CsCu5Se3 is a semiconductor. Its band gap is around 1.4 eV. LaCuSb2 has no band gap: it is a metal. $E_g$(Cs2SnCl5.11Br0.89) = 4.42 eV. With a band gap of around 3.4 eV, Cs2SnCl2.35Br3.65 is a wide-gap material.